NaZrCuSe3 has an energy gap of approximately 1.0 eV. The accepted value for the energy gap of sodium tetrathiostannate is 3.25 eV. NaOsO3 has a 0.1 eV energy gap. Sodium bromate (NaBrO3) exhibits an energy gap of 4.85 eV.